CsSn0.66Ge0.34Br3 is characterized by a band gap of 1.9 eV.

The band gap in Cs2SnCl4.86Br1.14 amounts to 4.03 eV.

$E_g$(CsSbS6) = 2.25 eV.

The valence and conduction bands of cesium hexabromopalladate(IV) (Cs2PdBr6) are separated by 1.6 eV.